The band gap is 4.16 eV for LiGe2N3 and 2.77 eV for Sr2CoGe2S6O.